Table 7. Band gap of some solids
Material	Eg (eV)
Pr0.5Sr0.5MnO3	0.3
tristrontium aluminate	6.3
Sr(RuO₃)₂	0.4
SrIr₄In₂Ge₄	0.25
SrTa₂O₆ (orthorhombic)	4.4
SrCu₂Sb₂	0